Table 3. Energy gap of some solids
Material	Eg (eV)
plutonium monosulphide	0.24
BaHf0.331Zr0.669S3	1.88
BaGa2SiS6	3.75
K2Na2Sn3S8	2.38
InTlSnS4	1.8
MgMo6S8	0